ZnP2 (P41212) is a semiconductor whose energy gap is around 2.21 eV.

It takes 3.66 eV to lift an electron across the energy gap of Sr2ZnO2Cl2.

For Zn0.12Mn0.88Ga2Se4, E_g = 2.65 eV.

Ag0.5In0.5ZnS2's energy gap is 1.95 eV.

It takes 1.3 eV to lift an electron across the energy gap of Cu2ZnSn0.8Si0.2Se4.

BaLa2ZnO5 is a wide-gap material whose energy gap is 4.7 eV.